RbZn₂BBr₂O₃ (E_g = 5.79 eV) is an insulator. The valence and conduction bands of NaFe(WO₄)₂ are separated by 2.3 eV. What is the bandgap of Ce₂TeO₂? It is around 2.1 eV. With a bandgap of 2.06 eV, LuFeO₃ is a semiconductor. VOCl is a semiconductor whose bandgap is 2.0 eV. The bandgap in LiBiO₃ amounts to approximately 1.63 eV. The bandgap of Ti0.9688V0.0312O2 is 3.22 eV. E_g(Sr₂ZnSn₂OS₆) = 3.52 eV. How wide is the bandgap in EuC₄O₄? It's 2.64 eV. MnO₂ (β) (E_g = 0.26 eV) is a narrow-gap material.